The band gap of PbBi₂Se₄ (0.32 eV) is narrower than that of Ag₇PbP₃S₁₂ (2.09 eV). The conduction band of Cs₄PbCl₆ lies about 4.37 eV above its valence band. CsPb₂Cl₅'s band gap is about 4.27 eV. Going from Pb₃Se₂Br₂ to PbBi₂O₆, the band gap rises from 1.48 eV to 1.92 eV.